Ba2YInTe5 possesses a band gap of 1.36 eV.

The band gap in Cd0.9Be0.1Te amounts to 1.72 eV.

The valence and conduction bands of Ge8Sb2Te11 are separated by about 0.58 eV.

Hg3Te2Br2 (Eg = 2.7 eV) is a semiconductor.